Some typical values of the bandgap are 3.8 eV for yttrium indium oxide, 1.35 eV for InSb₂Se₄Br, 8.2 eV for indium fluoride (InF₃) and 1.69 eV for In1.6Ga0.4HgSe4.